Experimental results

## Ni (Fm-3m): Change in c44 of fcc Ni for each 10 at.% Al in solid solution (negative means softer), from a linear fit to measurements on 0, 12.69 and 14.69 at.% Al, the alloys taken only at high temperatures where they are single phase
Experimental results
value: -1.751 GPa per 10 at.% Al